The band gap in NaMnPO₄ amounts to around 5.18 eV. NaInO₂ is known to have a band gap of approximately 3.9 eV. Consider NaBi₃O₄Cl₂, which has a band gap of 3.04 eV. It takes 2.95 eV to lift an electron across the band gap of Na₂Te₃Mo₃O₁₆.